E_g(SrZn₂P₂) = 1.7 eV.

The conduction band of RbPAuSe₃ lies 1.95 eV above its valence band.